Trimagnesium diarsenide ($E_g$ = 2.6 eV) is a semiconductor.

Cd3As1.32P0.68 exhibits a forbidden gap of around 0.23 eV.

In0.821Ga0.179As is a semiconductor with a forbidden gap of about 0.54 eV.

SrFe₄As₁₂ is a metal ($E_g$ = 0 eV).

The forbidden gap of AsP is 0.23 eV.

For UAsS, the forbidden gap is zero.

For AsPd₅, the forbidden gap is zero.

For In0.99Ga0.01As, the forbidden gap is 0.41 eV.

RhAsS's forbidden gap is 1.2 eV.

With a forbidden gap of 2.0 eV, CsEuAsS₃ is a semiconductor.